The band gap of MoSe2 (1.1 eV) is narrower than that of Ba2As1.25Bi0.75Se5 (1.37 eV).